| compound | elastic constant C66 [GPa], measured |
|---|---|
| KLiSO4 (P63) | 14.29 |
| ZrAl3 (I4/mmm, 295 K) | 102.2 |
| SiO2 (P3121, alpha-quartz (trigonal, point group 32), 303.15 K) | 39.95 |
| Sr2RuO4 (I4/mmm, 300 K) | 61.2 |
| GaPO4 (P3121) | 22.74 |
| KClO4 (Pnma) | 11.4 |
| AlN (P63mc) | 130 |
| CH4N2O (P-421m, 293 K) | 10.6 |